CuNbO₃ (monoclinic) is characterized by an energy gap of around 2.0 eV. CuIn2Se3.5 possesses an energy gap of around 1.22 eV. Copper indium telluride (CuInTe₂) is a semiconductor with an energy gap of approximately 0.95 eV. UCuSn is a metal, with no energy gap. Another example is Hf₃Fe(CuS₄)₂, with an energy gap of about 0.22 eV. How wide is the energy gap in BaGdCuSe₃? It's 1.96 eV.